Measured properties

Gd2O3 (C2/m): Solubility limit of La2O3 in monoclinic B-type Gd2O3 at 2020 °C (La on Gd sites, as mol% of all sesquioxide), from the La2O3-Gd2O3 phase diagram; the limit rises on cooling, and pure B-Gd2O3 is stable up to 2080 °C | lab-measured | value 10 mol% La2O3